La₄Ge₃S₆O₆
Forbidden gap: 3.67 eV

LaRu₂Si₂
Forbidden gap: 0 eV

LaRu₃Si₂
Forbidden gap: 0 eV

CaLa₂S₄
Forbidden gap: 2.7 eV